Ga1.4In0.6O3 exhibits a bandgap of about 3.98 eV. The bandgap of Li₂La₂Ti₃O₁₀ is about 3.64 eV.